Experimental results

formula & method & value [per unit atomic fraction of Sb] \\
\hline
Ag (Fm-3m): Fractional change of the fcc lattice parameter of silver per unit atomic fraction of Sb replacing Ag, (1/a)(da/dx), in the dilute solid solution; positive means the lattice expands & experiment & 0.146 \\